The conduction band of RbCuZrSe3 lies 0.95 eV above its valence band.

Rb2TeCl6 is a semiconductor. Its forbidden gap is 2.38 eV.

RbI has a wider forbidden gap (6.1 eV) than Rb2AgPS4 (2.6 eV).

Rb7Sb3Cl16 has a 3.27 eV forbidden gap.

Take the forbidden gap of Rb2Sn4S9 to be 2.56 eV.

Rb2CuCl2Br2 has a 1.88 eV forbidden gap.

Consider RbPbCO3F, which has a forbidden gap of about 4.1 eV.

RbTiPO5 has a 3.35 eV forbidden gap.

Rb has no forbidden gap: it is a metal.